Consider K3WO3F3, which has a band gap of 4.3 eV. Ba2SnS3F2 is a wide-gap material with a band gap of about 3.21 eV. How wide is the band gap in LaS0.813Se0.187F? It's 2.53 eV. The valence and conduction bands of BaSF are separated by around 2.7 eV.